| Material | Band gap (eV) |
|---|---|
| Lu0.5Ho0.5VO4 | 3.68 |
| holmium dodecaboride (HoB12) | 0 |
| zirconium(II) iodide | 0.1 |
| antimony selenoiodide (SbSeI) | 1.7 |
| CsNiI3 | 1.47 |
| CsSnI2Br | 1.4 |
| Cs2SnI3Br3 | 1.43 |
| antimony telluroiodide (SbTeI) | 1.28 |
| Nb3Se12I | 0.2 |
| potassium hexaiodoplatinate(IV) (K2PtI6) | 1.36 |